Some typical values of the gap are 0 eV for Pb3Yb, 1.48 eV for Pb9Sb22S42, 1.4 eV for Pb7Sb8S19, 2.29 eV for Pb2GeS4, 0 eV for V3Pb and 3.04 eV for Cs2PbI2Cl2.